Laboratory data

| composition | band gap [eV], lab-measured |
|---|---|
| Al0.85Ga0.15As0.559Sb0.441 (F-43m, photocurrent onset at room temperature) | 1.56 |
| InSb (F-43m, zinc blende, literature experimental data extrapolated to 0 K, 0 K) | 0.23 |
| Al3Ga2N5 (P63mc, band-edge photoluminescence peak (localised excitons), 10 K) | 5.0 |
| MgCl2 (R-3m, estimated from Cl K X-ray emission and absorption spectra) | 7.5 |
| ZnTe (F-43m) | 2.26 |
| PbO (P4/nmm, film, mainly tetragonal alpha, soft x-ray emission and absorption spectroscopy, 300 K) | 2.1 |
| KLuS2 (R-3m, band edge in photoluminescence excitation) | 4.03 |
| In0.999Se0.999B0.002 (P63/mmc, photoluminescence, 12 K) | 1.33 |
| LiNb3O8 (P21/c, powder, optical absorption edge) | 3.89 |
| CuInSe2 (I-42d, film) | 0.96 |
| BiCrO3 (C2/c, powder, monoclinic distorted perovskite, soft X-ray emission and absorption) | 1.4 |
| Al0.82In0.18N (P63mc, 90.3 nm, spectroscopic ellipsometry) | 4.25 |
| Te0.3Se0.7 (P3121, film, transmittance and reflectance) | 1.36 |
| Sr2Fe2O5 (Ima2, film, optical transmission edge) | 2.0 |
| GeS0.17Se0.83 (Pnma, diffuse reflectance) | 1.24 |
| Cd2Os2O7 (Fd-3m, pyrochlore, resistivity) | 0.08 |
| Ga1.894Ti0.106O3 (R-3c, film, UV-vis transmittance) | 4.77 |
| ZnO (P63mc, film, optical absorption edge) | 3.22 |
| Ti0.96Gd0.04O2 (I41/amd, nanostructure, diffuse reflectance, 295 K) | 3.1 |
| Zn0.1Cd0.9Te0.1S0.9 (P63mc, UV-vis diffuse reflectance edge) | 2.16 |
| GaN (F-43m) | 3.28 |
| LaVO4 (P21/c, powder, monoclinic monazite, diffuse reflectance, 300 K) | 3.4 |
| VCu3S4 (P-43m, infrared absorption edge) | 1.3 |
| Rb2MnP2Se6 (P21/c, powder, diffuse reflectance, 295 K) | 2.41 |
| CuInTe2 (I-42d) | 0.98 |
| Ge0.41Sn0.59O2 (P42/mnm, spectroscopic ellipsometry) | 3.95 |
| Sn0.873In0.127O2 (P42/mnm, film, UV-Vis transmission) | 3.78 |
| Bi2Te0.78Se2.22 (R-3m, rhombohedral tetradymite, random anion alloy, infrared ellipsometry, 10 K) | 0.27 |
| CuInS2 (I-42d, chalcopyrite, optical absorption) | 1.55 |
| Ga2O3 (C2/m, beta (monoclinic), XPS O 1s energy loss) | 4.7 |
| AlSb (F-43m, 27 K) | 1.68 |
| Li2TeS3 (P21/c, powder, diffuse reflectance) | 1.95 |